| Material | E_g (eV) |
|---|---|
| NaAu(IO3)4 | 2.6 |
| SnI2 | 2.4 |
| AgI (wurtzite) | 3.0 |
| Tl2TeI6 | 1.47 |
| LaI3 | 3.3 |
| CsSnI2Br | 1.4 |